MoC0.5 has no band gap: it is a metal.

For CF0.5, $E_g$ = 2.2 eV.

For C30H38N2O2S2, the band gap is around 2.52 eV.

LuB2C2 has a band gap of 0 eV. It is a metal.